By experiment, one obtains for C10H6Cl2N2O4 (P-1, powder, 250 to 300 K) a linear thermal expansion coefficient of 81.7 10⁻⁶/K.

By experiment, one obtains for Cd2Os2O7 (Fd-3m, powder, 295 K) a linear thermal expansion coefficient of 4.3 10⁻⁶/K.

By experiment, one obtains for InP (F-43m, 300 K) a linear thermal expansion coefficient of 4.56 10⁻⁶/K.

Measurements on Sn (I41/amd, polycrystal, 298 K) yield a linear thermal expansion coefficient of 22 10⁻⁶/K.

By experiment, one obtains for Lu2Si2O7 (C2/m, polycrystal, 295 to 1523 K) a linear thermal expansion coefficient of 5.4 10⁻⁶/K.

By experiment, one obtains for UNiAl (P-62m, in the basal plane, 300 K) a linear thermal expansion coefficient of 15.5 10⁻⁶/K.

By experiment, one obtains for Lu2Sn2O7 (Fd-3m, powder, 298 to 1273 K) a linear thermal expansion coefficient of 8.97 10⁻⁶/K.

Measurements on Bi2O3 (P-421c, nanostructure, along c, 295 to 723 K) yield a linear thermal expansion coefficient of 35.1 10⁻⁶/K.